Table 9. Bandgap of some solids
Material	E_g (eV)
La2Sb	0
La2CrO6	2.39
La7Ni3	0
LaNiSi	0
La(CoB)2	0
LaRhSi3	0